Measured properties

Experiments find that LuPO4 (I41/amd) has a mean speed of sound of 3.7 km/s.